Measured properties

composition	superconducting temperature (experimental) [K]
Zr2Ir (I4/mcm, by heat capacity, on a polycrystal)	7.26
AuSb2 (Pa-3)	0.58
Am (Fm-3m, in the fcc phase kept by quenching)	1
CaGe3 (I4/mmm, on a sample synthesised at high pressure)	6.8
K(NiS)2 (I4/mmm, from the heat capacity, on a polycrystal)	0.46
Ga (R-3m)	7.85
La7Ni3 (P63mc, by magnetisation, on a polycrystal)	2.3
CuGe2Hf (P4/nmm)	0.6
TaSe2 (P63/mmc, roughly, within a commensurate charge-density-wave state)	0.14
Tc (P63/mmc, roughly, by magnetisation measurements, on an annealed sample)	7.75
NbAlNi2 (Fm-3m)	2.15
TlNi2S2 (I4/mmm, by resistivity, susceptibility and heat capacity, on a single crystal)	2.3